Forbidden gap
- Mg3Sb1.5Bi0.5: 0.28 eV
- SrOs₄Sb₁₂: 0 eV